Task: give the experimental result for Ni0.7Al2S3.7 (P-3m1, 295 K).
Answer: unit cell a = 3.606 Å, c = 11.985 Å

Q: What unit cell has been measured for C6H6ON2 (P21/c, 293 K)?
A: 9.88 Å³ per atom.

Task: give the experimental result for MnNi (P4/mmm).
Answer: unit cell c = 3.52 Å

Task: give the experimental result for GdRh3C0.25B0.75 (Pm-3m, cubic perovskite, 13 K).
Answer: unit cell a = 4.159 Å

Q: What unit cell has been measured for C10H7BrN2O2 (P-1, 153 K)?
A: 11.11 Å³ per atom.

Q: What unit cell has been measured for Mn3Fe2Ge3O12 (Ia-3d)?
A: a = 12.087 Å, 11.04 Å³ per atom.

Q: What unit cell has been measured for SiHO0.14 (P-3m1)?
A: a = 3.84 Å.

Task: give the experimental result for CeCu2Sn2 (P4/nmm, polycrystal).
Answer: unit cell c = 10.355 Å

Task: give the experimental result for LiVO2 (Fm-3m).
Answer: unit cell a = 4.116 Å

Q: What unit cell has been measured for SrCd2 (Imma)?
A: a = 5.046 Å, b = 8.008 Å, c = 8.451 Å, 28.46 Å³ per atom.

Q: What unit cell has been measured for Sc2W3O12 (Pbcn, 350 K)?
A: a = 13.331 Å, b = 9.578 Å, c = 9.667 Å, 18.15 Å³ per atom.

Task: give the experimental result for C26H12Cl4FeO2S12 (C2/c, 296 K).
Answer: unit cell 14.94 Å³ per atom

Task: give the experimental result for YbPdIn4 (Cmcm).
Answer: unit cell b = 16.66 Å

Task: give the experimental result for C3H6O3N2 (P21/c, 100 K).
Answer: unit cell 9.59 Å³ per atom

Q: What unit cell has been measured for MgCoO2 (Fm-3m)?
A: a = 4.243 Å.

Task: give the experimental result for C6H7ON3 (C2/c, 293 K).
Answer: unit cell 9.54 Å³ per atom

Q: What unit cell has been measured for Zr2AlC (P63/mmc, powder)?
A: a = 3.323 Å, c = 14.57 Å.

Task: give the experimental result for C3H10O2N10 (P-1, 173 K).
Answer: unit cell 9.01 Å³ per atom

Task: give the experimental result for SiO2 (P42/mnm, 297 K).
Answer: unit cell a = 4.177 Å, c = 2.665 Å

Task: give the experimental result for TmSb (Fm-3m).
Answer: unit cell a = 6.09 Å

Task: give the experimental result for ErClO (R-3m, powder).
Answer: unit cell c = 27.71 Å

Task: give the experimental result for ZnSe (F-43m).
Answer: unit cell a = 5.668 Å, 22.76 Å³ per atom

Q: What unit cell has been measured for MoTe2 (Pmn21, orthorhombic Td (gamma, 1T'), 100 K)?
A: a = 3.458 Å, b = 6.304 Å, c = 13.859 Å.

Q: What unit cell has been measured for Tb3GaO6 (Cmc21)?
A: a = 8.934 Å, b = 11.215 Å, c = 5.445 Å, 13.64 Å³ per atom.

Q: What unit cell has been measured for YbPd3 (Pm-3m)?
A: a = 4.046 Å, 16.56 Å³ per atom.

Q: What unit cell has been measured for Cs2KTiF6 (Fm-3m)?
A: a = 9.115 Å, 18.93 Å³ per atom.

Q: What unit cell has been measured for NaAlSi2O6 (C2/c)?
A: 10.03 Å³ per atom.

Q: What unit cell has been measured for Sc2O3 (Ia-3, 296 K)?
A: a = 9.835 Å, 11.89 Å³ per atom.

Task: give the experimental result for Ag2Pd3S (P4132, powder).
Answer: unit cell a = 7.247 Å

Q: What unit cell has been measured for UNiAl (P-62m)?
A: a = 6.751 Å.

Q: What unit cell has been measured for C19H20Cl3N3OS (P-1, 173 K)?
A: 11.05 Å³ per atom.

Q: What unit cell has been measured for TbTl (Pm-3m)?
A: a = 3.76 Å, 26.58 Å³ per atom.